The band gap of Cs2CdSn3Se8 is 2.16 eV. CdLa2O2Se2 is characterized by a band gap of 3.3 eV. Pb0.4Ca0.3Sr0.3MoO4 exhibits a band gap of approximately 3.4 eV. For CaTaO2N, the band gap is 2.4 eV. Cd0.5Ca0.5O is a semiconductor. Its band gap is 2.83 eV. CaPd2P2 is a metal, with no band gap. The valence and conduction bands of CaSnN2 are separated by 2.3 eV. Ca3Co4Sn13 is a metallic conductor, and has no band gap. Ca0.95Mn0.05MoO4 has a band gap of about 3.76 eV. Ca2Si is known to have a band gap of around 0.9 eV.